Values from experiment

MgVO3 (Cmmm) | experimental | unit cell a = 5.291 Å, b = 10.018 Å, c = 5.239 Å, 13.88 Å³ per atom
TbZnNi (P-62m) | experimental | unit cell a = 7.044 Å, c = 3.782 Å
Fe2P (P-62m, 295 K) | experimental | unit cell a = 5.868 Å, c = 3.458 Å, 11.46 Å³ per atom
NiO (Fm-3m, powder) | experimental | unit cell a = 4.17 Å
CaMg(SiO3)2 (C2/c, powder) | experimental | unit cell a = 9.752 Å, b = 8.926 Å, c = 5.248 Å
PdF4 (Fdd2, powder, 296 K) | experimental | unit cell b = 9.37 Å
GaH7C3S2 (P-1, 180 K) | experimental | unit cell 11.56 Å³ per atom
K2NaCoC6N6 (P21/c, 296 K) | experimental | unit cell 17.07 Å³ per atom
HfTl2Se3 (P21/m, 296 K) | experimental | unit cell 27.78 Å³ per atom
La11Mn3C18 (R-3, 295 K) | experimental | unit cell a = 15.265 Å, c = 16.013 Å, 16.83 Å³ per atom
Sn2PH5C6SO7 (P-1, 293 K) | experimental | unit cell 12.98 Å³ per atom
Cs2UAs2O9 (Pmmn, 293 K) | experimental | unit cell a = 13.017 Å, b = 13.267 Å, c = 6.185 Å, 19.07 Å³ per atom
Ge2W (I4/mmm, powder) | experimental | unit cell a = 3.32 Å, c = 8.192 Å
Ti0.81Nb0.19Se2 (P-3m1, 100 K) | experimental | unit cell a = 3.522 Å, c = 6.044 Å
C6H2K2O4 (P21/c, 293 K) | experimental | unit cell a = 3.925 Å, b = 11.236 Å, c = 8.334 Å
ErTlS2 (R-3m) | experimental | unit cell a = 3.961 Å, c = 22.44 Å, 25.41 Å³ per atom